composition	value (experimental) [%]
Pd (Fm-3m, (111) face): Change of the spacing between the first and second atomic layers of Pd(111), relative to the bulk spacing, by ion scattering (positive is expansion; uncertainty ±4.4 percentage points)	0
CaGeO3 (P-1): Share of tetrahedral site T2 occupied by Si in wollastonite-type CaGeO3 with 15% of all Ge replaced by Si (above 15% means that Si prefers this site)	20.6